The bandgap of lithium ruthenate (0.11 eV) is narrower than that of ruthenium tetraphosphide (RuP4) (0.38 eV).

CeRu3B2 is metallic, so its bandgap is 0 eV.

AlRu is a metal (E_g = 0 eV).

LaRu4As12 has no bandgap: it is a metal.

Ruthenium diselenide (RuSe2) (E_g = 0.9 eV) is a semiconductor.

The bandgap of ruthenium (Ru) is 0 eV, as it is metallic.

Take the bandgap of ruthenium disulphide to be about 1.3 eV.

E_g(CeRu4P12) = 0.08 eV.

Bi3Rh is metallic, so its bandgap is 0 eV.